Er2Ti2S2O5
Band gap: 1.94 eV

BaLa2Ti3O10
Band gap: 3.33 eV

Ag2O
Band gap: 1.2 eV

LaTa3O9
Band gap: 3.87 eV